BeSe is characterized by a bandgap of 4.2 eV. AgAlSe2 is known to have a bandgap of about 2.55 eV. LaOCuSe possesses a bandgap of around 2.8 eV. The accepted value for the bandgap of PdSe is 0.2 eV. The bandgap of Tl2Ge2Se5 is around 2.0 eV. Take the bandgap of TlBiP2Se6 to be 1.23 eV.